Gap
- Pd2HfAl: 0 eV
- MnAl3: 0 eV
- Al2Lu: 0 eV
- Al2Sc: 0 eV
- Al2(FeSi)3: 0.18 eV
- FeGa2.634Al0.366: 0.4 eV
- Ti2AlN: 0 eV
- BaAl2O4: 5.8 eV
- AlLa: 0 eV
- Au2Al: 0 eV